Reported measurements

composition & method & value [muB per atom] \\
\hline
Fe (Im-3m): Measured mean magnetic moment per atom (Fe and Pd averaged) of bcc Fe with 5.4 at.% Pd; the total, not a change; measuring temperature not stated & experiment & 2.2 \\